Experimental results

compound	value (experimental) [meV]
GaN (P63mc): Level (-/0) of the shallow Be-related acceptor behind the 3.38 eV luminescence of dilute Be-doped GaN: height above the valence band maximum (assigned in this source to Be on a Ga site, but later reassigned by the same group to a Be-containing complex)	113